Some typical values of the band gap are 4.27 eV for CsPb2Cl5, 1.48 eV for Pb3Se2Br2, 2.79 eV for CsPbBr0.6Cl2.4, 0 eV for Pb, 3.9 eV for Pb2WO5 (C2/m) and 0.27 eV for PbSe.